The accepted value for the band gap of ScBr3 is 3.5 eV.

Ba3Sc0.5In1.5O5Cu2S2 exhibits a band gap of 2.09 eV.

Mg(ScSe2)2 ($E_g$ = 2.3 eV) is a semiconductor.

What is the band gap of CoSc? It has none, as it is a metal.

Sr4Sc2O6Ni2P2 is a metallic conductor, and has no band gap.

For ScPdSi, the band gap is zero.

Sb2Te3 ($E_g$ = 0.3 eV) is a narrow-gap material.

Cs3Sb1.7Bi0.3Cl9 has a band gap of 2.85 eV.

With a band gap of approximately 0.81 eV, GaAs0.5Sb0.5 is a semiconductor.

Yb(MnSb)2's band gap is 0.4 eV.